For yttrium nickel borocarbide, the band gap is zero. Thorium dicarbide is a metal, with no band gap. It takes 2.28 eV to lift an electron across the band gap of CuH3C4IN. KPb2C2O6F is a wide-gap material. Its band gap is 3.9 eV. C24H26N2O2S2 is known to have a band gap of 2.74 eV. Y2FeC4 is a metallic conductor, and has no band gap.